Cs2TiAg2S4 is a semiconductor with a bandgap of approximately 2.44 eV.

What is the bandgap of Cs2TeI6? It is 1.5 eV.

The valence and conduction bands of Cs2Au2Br6 are separated by 1.6 eV.

Cs3Sb0.96Bi1.04Cl9 is known to have a bandgap of about 2.83 eV.

CsBa2Nb3O10 possesses a bandgap of 3.25 eV.

CsTl0.9Cl3 possesses a bandgap of around 2.5 eV.